Reported measurements

## YbCo2Si2 (I4/mmm, powder, for Yb, 0.43 K)
Measured results
ordered moment: 1.4 μB